The forbidden gap is 3.0 eV for cuprous iodide (CuI) and 1.43 eV for rubidium hexaiodotellurate (Rb2TeI6).